The energy gap in SrScCuS₃ amounts to 2.24 eV.

GdScS₃ is known to have an energy gap of 2.1 eV.

For ZnSc₂S₄, Eg = 2.1 eV.

Scandium monophosphide exhibits an energy gap of approximately 1.1 eV.

ScCu is a metallic conductor, and has no energy gap.

ScRh₂ is a metallic conductor, and has no energy gap.